Reported measurements

When Al4C3 (R3m) is measured, the unit cell is a = 3.33 Å, c = 24.901 Å, 11.39 Å³ per atom.
Researchers measured GdMnSbO (P4/nmm, powder, 293 K) and found that its unit cell is a = 4.1 Å.
Researchers measured Bi0.90Sb0.10 (R-3m, 130 K) and found that its unit cell is a = 4.529 Å, c = 11.81 Å.
When C2H5O2N (P212121) is measured, the unit cell is a = 5.593 Å, b = 9.827 Å, c = 11.808 Å, 8.11 Å³ per atom.
Researchers measured InTeO3F (P21/c) and found that its unit cell is c = 7.939 Å.
Researchers measured UH16C6SN2O6F2 (P-1, 150 K) and found that its unit cell is 9.26 Å³ per atom.
When CuAlCr4S8 (F-43m, powder, cubic breathing pyrochlore (A-site ordered spinel), 25 K) is measured, the unit cell is a = 9.903 Å.
When PH3O4 (P21/c) is measured, the unit cell is 10.02 Å³ per atom.
Researchers measured SrAu3In3 (Pmmn) and found that its unit cell is a = 4.553 Å.
When HoFWO4 (P-1) is measured, the unit cell is a = 4.673 Å, b = 6.008 Å, c = 6.842 Å.
When Ce3TiSb5 (P63/mcm, 295 K) is measured, the unit cell is c = 6.228 Å.
Researchers measured AgEuMo2O8 (I-4) and found that its unit cell is a = 5.263 Å, c = 11.539 Å.
When LuGeRh (Pnma) is measured, the unit cell is a = 6.736 Å, b = 4.216 Å, c = 7.493 Å, 17.73 Å³ per atom.
Researchers measured C9H6CrO3 (P21/m, 100 K) and found that its unit cell is a = 6.023 Å, b = 10.94 Å, c = 6.517 Å.
Researchers measured Cu3Ge (Pmmn) and found that its unit cell is a = 4.2 Å.
Researchers measured CaTiO3 (Pnma, orthorhombic GdFeO3-type perovskite, Pbnm setting, 300 K) and found that its unit cell is a = 5.38 Å, b = 5.443 Å, c = 7.641 Å.
When Nb0.561Mo0.366Co2.073 (Fd-3m) is measured, the unit cell is a = 6.687 Å.
When Ca4Bi6O13 (Amm2, powder) is measured, the unit cell is c = 5.942 Å.
When LiSbS2 (R-3) is measured, the unit cell is a = 13.902 Å, c = 9.207 Å.
Researchers measured TaPd3 (I4/mmm) and found that its unit cell is a = 3.88 Å, c = 7.978 Å, 15.01 Å³ per atom.
Researchers measured RbCuHfSe3 (Cmcm, 173 K) and found that its unit cell is a = 3.866 Å, b = 15.079 Å, c = 10.15 Å.
When V4O7 (P-1) is measured, the unit cell is c = 7.007 Å.
Researchers measured ZrSiS (P4/nmm, tetragonal layered) and found that its unit cell is a = 3.546 Å, c = 8.055 Å.
When Pb2SO4F2 (C2/c) is measured, the unit cell is 14.53 Å³ per atom.
Researchers measured CaMn2Bi2 (P-3m1, hexagonal Ce2SO2-type) and found that its unit cell is a = 4.636 Å, c = 7.635 Å.
Researchers measured C16H11ClO (P1, 100 K) and found that its unit cell is a = 3.865 Å, b = 6.523 Å, c = 12.17 Å.
Researchers measured Zn3As2O8 (P21/c) and found that its unit cell is 11.87 Å³ per atom.
Researchers measured MnIn2O4 (Fd-3m, powder) and found that its unit cell is a = 9.007 Å.
When C10H8BrNO2 (P-1) is measured, the unit cell is 10.94 Å³ per atom.
Researchers measured Bi2TeSe2 (R-3m) and found that its unit cell is a = 4.218 Å, c = 29.24 Å.
When TaNbMoW (Im-3m) is measured, the unit cell is a = 3.213 Å.
When CaIn4Ni (Cmcm) is measured, the unit cell is a = 4.401 Å, b = 16.549 Å, c = 7.294 Å, 22.13 Å³ per atom.